Table 9. Gap of some solids
Material	$E_g$ (eV)
praseodymium orthochromite	3.2
tin dioxide	3.6